Fe0.17ZrSe2 has a 0.43 eV band gap. The band gap of Zr₃Ir is 0 eV, as it is metallic. BaHf0.64Zr0.36S3 is a semiconductor with a band gap of 1.96 eV. ZrGe has a band gap of 0 eV. It is a metal.